Bandgap
- PbS₃Ta: 0 eV
- PbS0.5Se0.5: 0.33 eV
- Pb₅S₂I₆: 1.8 eV
- Pb0.93Sn0.07Te: 0.16 eV
- Pb3.0SBr1.2I2.8: 2.26 eV
- Pb0.91Ge0.09Se: 0.28 eV
- AgPbSbS₃: 1.5 eV
- PbBr₂: 4.23 eV
- Pb0.94Sn0.06Se0.94Te0.06: 0.16 eV
- Pb₃Nb₄O₁₃: 2.95 eV